| Material | E_g (eV) |
|---|---|
| PbGa2S4 | 2.38 |
| CsGaS3 | 2.78 |
| Ga2O3 (β) | 4.85 |
| Ga4Fe3 | 0 |